Cd2P3I is a semiconductor. Its band gap is about 1.74 eV. Hg3Te2I2 (Eg = 1.93 eV) is a semiconductor.